The band gap is 0 eV for neptunium, 0 eV for Al8Fe4Np, 0 eV for neptunium mononitride, 0 eV for NpRh3, 3.1 eV for cesium metavanadate (CsVO3) and 0.4 eV for lithium nickel oxide.